Ag7PbP3S12
Bandgap: 2.09 eV

Li4P2S6
Bandgap: 3.74 eV

Tl3PS4
Bandgap: 2.2 eV

SiP
Bandgap: 1.71 eV

CdGeP2
Bandgap: 1.8 eV

Rb4GeP4S12
Bandgap: 3.0 eV